Lu0.5Nd0.5VO4 has a band gap of about 3.65 eV. V₃B₂ has no band gap: it is a metal. The band gap in DyV₂BiO₈ amounts to 2.66 eV. $E_g$(HoVO₄) = 3.79 eV. The accepted value for the band gap of YVO₃ is about 1.7 eV. V₃Re is a metallic conductor, and has no band gap. For LiVO₃, $E_g$ = 3.1 eV. What is the band gap of V₃As? It has none, as it is a metal. It takes about 2.24 eV to lift an electron across the band gap of V₂O₅. LaVO₄ possesses a band gap of 3.5 eV.